Laboratory data

composition & method & value [10^-2 GPa^-1] \\
\hline
Cr2O3 (R-3c): Relative coefficient (1/TN)(dTN/dP) of the antiferromagnetic Néel temperature of Cr2O3 (about 307 K at ambient pressure) under hydrostatic pressure; positive means TN rises under compression & experiment & 1.6 \\